Measurements on C6H11F6N2Nb (P212121) yield a melting point of 272 K. Measurements on CuAlCl4 (P-42c) yield a melting point of 506 K. By experiment, one obtains for Cr3Si (Pm-3n) a melting point of 2040 K. Measurements on NdPO4 (P21/c) yield a melting point of 2250 K.